Values from experiment

| formula | unit cell, experimental |
|---|---|
| AlSiH9C3Cl2O (P21/c, 176 K) | 13.44 Å³ per atom |
| TiSe2 (P-3c1, 30 K) | a = 7.059 Å, c = 11.993 Å |